Measured properties

compound, source, highest zone-centre phonon [cm⁻¹]
"Cs2FeP2Se6 (P21/c, powder)", measured, 478
"NaSi (C2/c, powder)", measured, 480